CsPbBr1.2Cl1.8 is a semiconductor whose band gap is 2.65 eV. The band gap is 3.91 eV in CsPb2Cl1.77Br3.23, against 1.45 eV in CuSe2Cl. Ca2FeClO3 has a band gap of about 2.19 eV. Eg(C18H10Cl2O2S2) = 2.08 eV. CsPbBr0.9Cl2.1 is a semiconductor with a band gap of around 2.72 eV.